Ba3LaNb3O12
Band gap: 4.07 eV

Ni(HO)2
Band gap: 3.5 eV

WO3
Band gap: 2.7 eV

Rb3Ti3P5O20
Band gap: 3.54 eV

Sr2IrO4
Band gap: 0.62 eV

Tl2O3
Band gap: 1.4 eV